Ir2Y3
Band gap: 0 eV

CeIr3B2
Band gap: 0 eV

Ir2Si2Th
Band gap: 0 eV

Ge10Ir4Lu5
Band gap: 0 eV